Zn0.11Cd0.89Se
Band gap: 1.82 eV

CsCe2CuSe4
Band gap: 1.55 eV

Hf2Se3S
Band gap: 1.35 eV

K2HgSnSe4
Band gap: 2.01 eV